For SnS1.2Se0.8, the band gap is 1.71 eV.

The band gap of Pb0.97Sn0.03Se (0.24 eV) is narrower than that of CrSbSe₃ (0.7 eV).

How wide is the band gap in Na₂MnGe₂Se₆? It's 1.93 eV.

For Bi₂Se₃, the band gap is about 0.27 eV.

AuSe is a semiconductor whose band gap is approximately 0.6 eV.